YHg₃
Forbidden gap: 0 eV

Ru₂Y
Forbidden gap: 0 eV

Y₂Ir₂O₇
Forbidden gap: 0.4 eV

Cs₂LiYBr₆
Forbidden gap: 5.7 eV

Y₃Pt₄Ge₁₃
Forbidden gap: 0 eV

Cu₃YS₃
Forbidden gap: 1.78 eV

Ba₂YNbO₆
Forbidden gap: 3.8 eV

B₁₂Y
Forbidden gap: 0 eV

YCuOSe
Forbidden gap: 2.58 eV

SrY₂S₄
Forbidden gap: 3.1 eV